EuV2BiO8
Bandgap: 2.64 eV

Ba2FeBiS5
Bandgap: 1.28 eV

CaMnBi2
Bandgap: 0 eV

PbBi0.4Sb1.6Te4
Bandgap: 0.16 eV

BiOBr
Bandgap: 2.75 eV

BaBiBS4
Bandgap: 2.34 eV

Sr0.5Rb0.5BiO3
Bandgap: 0 eV

Bi2W2O9
Bandgap: 3.0 eV

Bi2Fe4O9
Bandgap: 2.1 eV

BiNa
Bandgap: 0 eV